Tm₂S₃ is characterized by a band gap of 2.43 eV. The band gap in BaHgSnS₄ amounts to approximately 2.77 eV. How wide is the band gap in ZnPS₃? It's around 3.4 eV. The valence and conduction bands of AgAlS₂ are separated by 3.13 eV. Sn₄Se₃S has a wider band gap (0.94 eV) than PbS (0.41 eV). The band gap of Sr₂ZnSn₂OS₆ (3.52 eV) is narrower than that of SrGeOS₂ (3.9 eV). Sr₂GaO₃CuS has a 2.43 eV band gap. The band gap in RbGaGeS₄ amounts to around 3.26 eV.